CsSnBrCl2 and CsCdCl3 have band gaps of 2.42 and 4.75 eV, respectively.

The conduction band of Cs2BiAgCl6 lies around 2.77 eV above its valence band.

The accepted value for the band gap of Cs3Sb is 1.6 eV.

Cs2TeBr6 has a 2.2 eV band gap.

Another example is CsZnYSe3, with a band gap of 2.41 eV.